$E_g$(silver aluminium sulfide) = 3.13 eV. The valence and conduction bands of CuGa0.3Al0.7O2 are separated by approximately 2.1 eV. CsAl0.33W1.67O6 ($E_g$ = 3.5 eV) is a wide-gap material. The bandgap of CeCuAl3 is 0 eV, as it is metallic. Al0.08In1.92Se3 is characterized by a bandgap of 1.8 eV. CuAl0.5Ga0.5Se2 has a 2.21 eV bandgap. Another example is Si2Al4O4N4, with a bandgap of around 5.0 eV. Vanadium trialuminide (VAl3) has no bandgap: it is a metal. Another example is yttrium aluminium borate (YAl3(BO3)4), with a bandgap of approximately 7.5 eV. Gadolinium aluminum garnet (Gd3Al5O12) has a 5.87 eV bandgap.